LaB₄ is a metallic conductor, and has no band gap. LaS0.513Se0.487F possesses a band gap of 2.35 eV. For LaI₂, the band gap is zero. Consider La₅As₂S₉Cl₃, which has a band gap of 2.87 eV.